GdV2BiO8
Gap: 2.6 eV

Li2WO4
Gap: 4.1 eV

LiNiO2
Gap: 0.4 eV

AlPO4
Gap: 8.1 eV

BaTaO2N
Gap: 1.8 eV

Li2SnTeO6
Gap: 4.0 eV

ZrV2O7
Gap: 2.05 eV

NdCuTeO
Gap: 2.26 eV

FeNbO4
Gap: 2.05 eV

BiAgOS
Gap: 1.5 eV